Yttrium oxyorthosilicate possesses a band gap of about 6.69 eV. What is the band gap of Fe5SiB2? It has none, as it is a metal. The conduction band of ZnCd2Se3 lies about 1.99 eV above its valence band. For Fe0.17ZrSe2, the band gap is 0.43 eV. The accepted value for the band gap of Ag2ZrF2(SeO3)2 is approximately 3.12 eV. The accepted value for the band gap of Zn0.9Mn0.1Ga2Se4 is 2.34 eV.